Reported measurements

[measured] PbCrBO4 (Pnma, powder): unit cell = a = 6.99 Å, b = 5.94 Å, c = 8.11 Å
[measured] Ba2LiAlGe2 (P4/nmm, PbFCl type, tetragonal, 200 K): unit cell = a = 4.6 Å, c = 7.58 Å
[measured] DyCu5.60Ga6.40 (I4/mmm, 298 K): unit cell = a = 8.61 Å, c = 5.17 Å
[measured] TbNi0.74Bi1.90 (P4/nmm, 295 K): unit cell = a = 4.48 Å, c = 9.3 Å
[measured] K2B10H6O19 (P-1, 100 K): unit cell = 10.4 Å³ per atom
[measured] Ca(CoO2)2 (Pnma, powder): unit cell = a = 8.79 Å, b = 2.9 Å, c = 10.28 Å
[measured] Nb0.765B2 (P6/mmm, 295 K): unit cell = a = 3.1 Å, c = 3.32 Å
[measured] ZnCl2 (P42/nmc): unit cell = a = 3.7 Å, c = 10.67 Å
[measured] Sr2ScBiO6 (P21/c, powder): unit cell = a = 5.79 Å, b = 5.79 Å
[measured] NdMg2 (Fd-3m): unit cell = a = 8.67 Å, 27.2 Å³ per atom
[measured] ScB2 (P6/mmm): unit cell = a = 3.15 Å, c = 3.52 Å, 10.1 Å³ per atom
[measured] EuNi2As2 (I4/mmm, tetragonal ThCr2Si2-type, 300 K): unit cell = a = 4.11 Å, c = 10.09 Å
[measured] NaBr (Fm-3m): unit cell = a = 5.97 Å, 26.6 Å³ per atom
[measured] V2Te2H16C5N2O10 (P-1, 100 K): unit cell = 10.3 Å³ per atom
[measured] Na2NiO2 (Cmc21): unit cell = a = 2.82 Å, b = 10.14 Å, c = 8.28 Å, 11.8 Å³ per atom
[measured] SrHfF6 (P-1, 301 K): unit cell = a = 7.01 Å, b = 8.18 Å, c = 8.31 Å